ZnCd2Se3
Band gap: 1.99 eV

K2ZnTe2
Band gap: 3.0 eV

ZnAl2S4
Band gap: 3.42 eV

Cu5Zn8
Band gap: 0 eV

ZnBi2O6
Band gap: 1.8 eV

YZn
Band gap: 0 eV